Values from experiment

LaCoGe3 (I4mm) by measurement -> magnetic order none
NiS (P63/mmc, hexagonal NiAs-type, low-temperature phase) by measurement -> magnetic order antiferromagnetic
Gd2Ni7 (R-3m, in a sample that was 37% the hexagonal polytype, at 4 K, by magnetisation measurements, on a polycrystal) by measurement -> magnetic order ferrimagnetic
FeCr2S4 (Fd-3m, powder, cubic spinel) by measurement -> magnetic order ferrimagnetic